LiGaSe2 (Pna21) | experimental | melting point 1119 K
Fe3O4 (Fd-3m) | experimental | melting point 1870 K
NaBi(WO4)2 (I41/a) | experimental | melting point 1211 K
Mn5Ge3 (P63/mcm) | experimental | melting point 1239 K
K2LaCl5 (Pnma) | experimental | melting point 906 K
I (Cmce) | experimental | melting point 387 K
CeMg3 (Fm-3m, roughly) | experimental | melting point 1070 K
Ag8GeS6 (F-43m) | experimental | melting point 1231 K
C6H11F6N2P (P21/c) | experimental | melting point 333 K
CsBr (Pm-3m) | experimental | melting point 909.1 K
Ca3WO6 (P21/c) | experimental | melting point 2523 K
C18H22N4O4 (P-1) | experimental | melting point 406 K